The accepted value for the band gap of MgGeO3 is around 5.68 eV. NaOsO3 is a narrow-gap material. Its band gap is 0.1 eV.